{"formula": "Fe0.56Co0.44Ga3 (P42/mnm)", "source": "experimental", "unit cell": "a = 6.258 Å, c = 6.504 Å"}